BaSrInO₃F is a wide-gap material. Its band gap is 4.08 eV. Take the band gap of SmSF to be 2.53 eV. SbF₃ has a 4.3 eV band gap. TaO₂F has a band gap of 4.1 eV. What is the band gap of PbVO₂(SeO₃)F? It is 2.69 eV. BaMgF₄ is an insulator. Its band gap is 9.5 eV. LaF₃ is known to have a band gap of about 9.7 eV. It takes 10.3 eV to lift an electron across the band gap of RbF. The valence and conduction bands of BiB₂O₄F are separated by approximately 4.43 eV. The conduction band of KCdCO₃F lies 5.11 eV above its valence band.